[experimental] NaAlSi (P4/nmm, powder, 295 K): Pressure up to which the P4/nmm structure was seen to persist at room temperature with no phase transition (the highest pressure measured, so a lower bound on its stability): value = 14.77 GPa
[experimental] BaTi(SiO3)3 (P-6c2): Isothermal bulk modulus K0 from the shrinking of the cell volume under hydrostatic pressure from 0 to 4.1 GPa, with d(ln V)/dP = -1/K0 at zero pressure and K' fixed at 4: value = 117.9 GPa
[experimental] CO2 (Pa-3, 300 K): Pressure at which cubic CO2-I (Pa-3) begins to transform to orthorhombic CO2-III on compression at 300 K, by X-ray diffraction: value = 12.19 GPa
[experimental] Cr2FeS4 (Fd-3m): Approximate highest pressure at which FeCr2S4 is still the single high-spin cubic spinel phase; from 7 to 10 GPa it coexists with a nonmagnetic isostructural spinel and the monoclinic Cr3S4-type (I2/m) phase: value = 7 GPa
[experimental] SrSiO3 (Pm-3m): Bulk modulus K0 = -V dP/dV at zero pressure of cubic perovskite SrSiO3, from a Birch-Murnaghan fit (K0' fixed at 4) to ambient-temperature pressure-volume data on a sample made at about 38 GPa; positive means the cell shrinks under pressure: value = 211 GPa
[experimental] AlH3 (R-3c): Zero-pressure bulk modulus K0 = -V dP/dV of alpha-AlH3, from an equation-of-state fit to the measured cell volume against pressure: value = 42.3 GPa
[experimental] Te (P3121, triclinic Te-II): Te-I to Te-II, first appearance on compression: value = 4 GPa
[experimental] ZrO2 (P42/nmc, powder, 295 K): Hydrostatic pressure above which tetragonal (t'') zirconia with 3 mol% Y2O3 becomes cubic fluorite, reversibly, on compression at room temperature: value = 28 GPa
[experimental] Nb3Sn0.92 (Pm-3n, pseudo-cubic A15 to tetragonal P42/mmc, 10 K): pseudo-cubic to tetragonal P42/mmc: value = 3 GPa
[experimental] BeTe (F-43m): Pressure of the reversible first-order transition of BeTe from zinc blende (B3) to the NiAs structure (B8), uncertainty 5 GPa: value = 35 GPa
[experimental] FeTe0.92 (P21/m, low-temperature monoclinic commensurate AFM phase to HP I): suppression of the commensurate AFM low-temperature phase: value = 1.5 GPa
[experimental] MgSO4 (Cmcm, powder, 295 K): Zero-pressure incompressibility of the c axis (Cmcm, c = 6.50 A, along the MgO6 chains) under hydrostatic pressure, in the volume-like convention Kc = -(c/3) dP/dc (positive: the axis shortens), from a Birch-Murnaghan fit to three points between 0 and 6.36 GPa at room temperature: value = 40.57 GPa
[experimental] Cr (Im-3m, powder, 295 K): Bulk modulus K0 at zero pressure, from a third-order Birch-Murnaghan fit to the room-temperature volume of bcc Cr under quasi-hydrostatic pressure from 0 to 131 GPa (fitted with K0' = 4.74 and V0 = 24.08 A^3 per two-atom cell): value = 185 GPa
[experimental] Dy (P63/mmc): Approximate pressure at which hcp Dy changes to the Sm-type (R-3m) structure on compression; hcp is the stable form below it: value = 8 GPa
[experimental] OsB2 (Pmmn): Bulk modulus, -V dP/dV (positive: the volume shrinks under pressure), from X-ray diffraction under compression; lower end of the reported range of 365-395 GPa: value = 365 GPa
[experimental] MgO (Fm-3m, powder, B1 (NaCl-type) to B2 (CsCl-type), 300 K): B1-B2 transition, lower bound (highest pressure at which B1 was still observed): value = 429 GPa
[experimental] Cs(OsO3)2 (Fd-3m): Pressure at which the superconducting Tc of CsOs2O6 drops abruptly, taken as a sign of a possible low-temperature structural transition out of the cubic phase (from heat capacity, not from diffraction): value = 10.5 GPa
[experimental] LiAlO2 (P41212): Shock pressure at which tetrahedral gamma-LiAlO2 (P41212) is observed to convert to the denser octahedral delta phase (I41/amd); a formation pressure under dynamic compression, not an equilibrium boundary: value = 9 GPa
[experimental] Bi2Se3 (R-3m, powder, rhombohedral R-3m to monoclinic C2/m): R-3m to C2/m, onset on compression: value = 10.1 GPa
[experimental] BiTeBr (P3m1, ordered layered BiTeI-type, P3m1, 300 K): resistivity minimum and jump, attributed to gap closing and reopening (isostructural electronic transition): value = 2.1 GPa
[experimental] C2H8N2 (P21/c, 296 K): Pressure at which 1,2-diaminoethane is found at 296 K as phase I-gamma (P21/c, a axis doubled, Z=4); at 1.1 GPa it is still phase I-beta (Z=2): value = 1.5 GPa
[experimental] AlSb (F-43m, 295 K): Hydrostatic pressure at which zinc-blende AlSb transforms to its high-pressure phase, on increasing pressure at room temperature (±0.2 GPa): value = 7.9 GPa
[experimental] Cd3As2 (I41/acd, powder, tetragonal to high-pressure monoclinic, 300 K): tetragonal I41/acd to monoclinic P21/c, onset on compression: value = 3.5 GPa
[experimental] P (P6/mmm, simple hexagonal to bcc, 300 K): simple hexagonal to bcc: value = 262 GPa